It takes around 0.56 eV to lift an electron across the forbidden gap of InAs0.81P0.19.

CeRu₄As₁₂ has a 0.1 eV forbidden gap.

SrPd₂As₂ is a metallic conductor, and has no forbidden gap.

For Ba₂As₂Se₅, Eg = 1.45 eV.